[measured] TiN (Fm-3m, film): elastic constant C11 = 625 GPa
[measured] ZrW2O8 (P213, alpha, cubic, 300 K): elastic constant C11 = 127.6 GPa
[measured] Ti (P63/mmc): elastic constant C11 = 160 GPa
[measured] ZnFe2O4 (Fd-3m, 0 K): elastic constant C11 = 233.8 GPa